Table 2. Forbidden gap of some solids
Material	Eg (eV)
InBr	2.13
Bi4Br3IO4	2.02
Hg3AsS4Br	2.43
BiOBr	2.75
Rb2SnBr3Cl3	3.14
CsEuBr3	2.9
Pb4SeBr6	1.6
Hg3Se2Br2	2.22
BiSBr	1.88
Cs2TiBr2I4	1.04